The band gap is 2.62 eV in Cs2SnI2Cl2, against 1.63 eV in BiSI. For AuTeI, the band gap is 0.9 eV. SbI3 is a semiconductor. Its band gap is 2.3 eV. Another example is TlPb2Br0.5I4.5, with a band gap of 2.39 eV. CsSnIBr2 is characterized by a band gap of 1.65 eV.